NaYbO2 and ytterbium niobate have band gaps of 4.5 and 4.9 eV, respectively.